Cu1.93Zn0.98Si1.03Se4 is a semiconductor with a band gap of approximately 2.22 eV. CeRhSi3 is a metal, with no band gap. YSi2 is a metal ($E_g$ = 0 eV). CeRuSi3 has a band gap of 0 eV. It is a metal.